BaSn(PO₄)₂ exhibits a band gap of 3.65 eV. Cu₃Sn is a metallic conductor, and has no band gap. Mn₃Sn has no band gap: it is a metal. The band gap of CeNi₂Sn₂ is 0 eV, as it is metallic. CuGaSnSe₄ is known to have a band gap of about 1.42 eV. SnO₂ is a wide-gap material with a band gap of about 3.6 eV.